What is the band gap of Sn1.03Te? It is about 0.21 eV.

Ce₂Sn₅ has no band gap: it is a metal.

Going from Tl₂Sn(AsSe₃)₂ to La₂Sn₂O₇, the band gap rises from 1.08 eV to 4.5 eV.

What is the band gap of Na₄SnSe₄? It is 2.17 eV.

Cs2SnCl2.68Br3.32 is a wide-gap material with a band gap of approximately 3.55 eV.